The forbidden gap is 4.2 eV for SrSiN2, 3.61 eV for SrCdSiS4, 2.5 eV for Y4Si3S12, 0 eV for GdSi2, 0 eV for YSi, 9.6 eV for K2SiF6, 0 eV for ThIrSi, 2.4 eV for SiSe2, 0.9 eV for Ca2Si and 0.78 eV for Mg2Si.